Laboratory data

formula	value (experimental) [at.% Te]
ZnSb (Pbca, polycrystal): Upper bound on the solubility of Te in ZnSb annealed at 723 K: the limit lies below this Te content, and excess Te precipitates as ZnTe	3